| Crystal | Band gap (eV) |
|---|---|
| La2CuSbS5 | 2.06 |
| EuCu2SnSe4 | 1.55 |
| Hf3Co(CuS4)2 | 0.22 |
| CuGaSe0.75Te1.25 | 1.44 |